Na₂SrSiS₄ and SrGa₂O₄ have band gaps of 3.87 and 4.7 eV, respectively.

With a band gap of approximately 1.54 eV, SrCdSnSe₄ is a semiconductor.

Ca2.5Sr0.5Ti2O7 is a wide-gap material whose band gap is about 3.9 eV.

SrGa₂S₄'s band gap is 4.4 eV.

SrTa₂O₆ (orthorhombic) possesses a band gap of 4.4 eV.

K₂SrTa₂O₇ has a 3.8 eV band gap.

Eg(Sr₂ZnGe₂O₇) = 4.31 eV.

Another example is Sr₄V₂(Se₂O₇)₃, with a band gap of about 2.66 eV.

The band gap in Sr₃Fe₂Cl₂O₅ amounts to 2.2 eV.